Measured properties

Pd (Fm-3m, film, 4.2 K): Increase in area times resistance per added Pd/Ir bilayer (two interfaces, 2AR), current perpendicular to the layers at 4.2 K, in sputtered multilayers of equal Pd and Ir thickness with (111), not (110), interfaces | experimental | value 1.02 1e-15 Ohm m2